PdSbSe
Band gap: 0 eV

ScNiSb
Band gap: 0.38 eV

PdSb₂
Band gap: 0 eV

RbV₃Sb₅
Band gap: 0 eV